Some typical values of the forbidden gap are 2.1 eV for Hg3AsSe4Br and 0 eV for KCo2As2.